Values from experiment

By experiment, one obtains for EuZn2Sb2 (P-3m1, by magnetic susceptibility, on a single crystal) a Néel temperature of 13.3 K.
By experiment, one obtains for BaYMn2O6 (P2) a Néel temperature of 195 K.
By experiment, one obtains for Cr2Si2Tb (I4/mmm, of the Cr moments, for Cr) a Néel temperature of 758 K.
By experiment, one obtains for AuPrSn (P63mc, by ac susceptibility) a Néel temperature of 3.3 K.
By experiment, one obtains for Cu2P2O7 (C2/c, roughly, by magnetic susceptibility, on a powder) a Néel temperature of 27 K.
Measurements on Y2Ru2O7 (Fd-3m, by heat capacity and susceptibility) yield a Néel temperature of 77 K.